compound, source, value [kcal/mol]
"HfC (Fm-3m): Regular-solution interaction energy for mixing Zr and Hf on the metal sites of rock-salt ZrxHf1-xCy, E(Zr-Hf) - [E(Zr-Zr) + E(Hf-Hf)]/2, per mole of metal sites, fitted over x = 0.2 to 0.8 and y = 0.82 to 0.96 near 2500 K. Positive means that mixing costs energy, the mixing energy being x(1-x) times this value. Uncertainty 0.3 kcal/mol", experimental, 1.9